It takes 0.3 eV to lift an electron across the band gap of Sb2Te3.

What is the band gap of Nb3Te4? It has none, as it is a metal.

Te2I possesses a band gap of around 0.69 eV.

PbIn6Te10 possesses a band gap of 1.08 eV.